The band gap is 3.04 eV for NaBi3O4Cl2, 3.33 eV for Cs2SnBr4.25Cl1.75, 3.87 eV for Cs2SnCl5.6Br0.4, 3.2 eV for Cs4Cd(BiCl6)2, 2.71 eV for CsSnCl2.7Br0.3 and 2.5 eV for Pb4SCl6.